Some typical values of the band gap are 1.13 eV for CuGa0.25In0.75Se2, 1.8 eV for InSb₂S₄Cl, 0.58 eV for Ga0.878In0.122As0.113Sb0.887, 0.5 eV for Ga0.75In0.25Sb, 1.16 eV for Cd₃In₂Te₆, 1.4 eV for Ba₂BiInSe₅, 2.71 eV for InI₃ (P21/c), 2.0 eV for SnIn₄S₈, 0.7 eV for In₃As₂P and 0 eV for InPd.